What is the bandgap of GaTe? It is about 1.66 eV. The bandgap of Cu0.665Ga0.635Ge0.36S2 is approximately 2.28 eV. Another example is Cu0.635Ga0.62Ge0.375S2, with a bandgap of approximately 2.29 eV. Ge0.969Ga0.026Mo0.005O2 has a bandgap of about 4.6 eV. Ga2.5As1.5Se1.5 is a semiconductor with a bandgap of 1.6 eV. $E_g$(La3SnGa5O14) = 4.6 eV.